Table 8. Energy gap of some solids
Material	E_g (eV)
K7TaAs4	1.8
CaKFe4As4	0